What is the bandgap of PuAl2? It has none, as it is a metal. Al0.08In1.92Se3's bandgap is around 1.8 eV. ThNi2Al3 has no bandgap: it is a metal. Y3Al5O12 is an insulator with a bandgap of about 6.5 eV. CeRhAl4Si2 has no bandgap: it is a metal. YbAlO3 is a wide-gap material. Its bandgap is 5.0 eV. Pd2HfAl is a metallic conductor, and has no bandgap. Al2Sc is a metallic conductor, and has no bandgap. Ce3Al11 is a metal, with no bandgap. TiAl has a bandgap of 0 eV. It is a metal.